Cd0.95Be0.05Te has a band gap of 1.64 eV. How wide is the band gap in Cu3YTe3? It's about 0.72 eV. K2Cd2Te3 is a semiconductor whose band gap is about 1.93 eV. Ditellurium iodide (Te2I) has a wider band gap (0.69 eV) than diantimony tritelluride (Sb2Te3) (0.3 eV). PtBiTe has no band gap: it is a metal.